Table 8. Energy gap of some solids
Material	Eg (eV)
SiAs	1.45
Si3N4	5.05
BaSiN2	4.1
CeNi9Si4	0
CeRhSi3	0
MgPtSi	0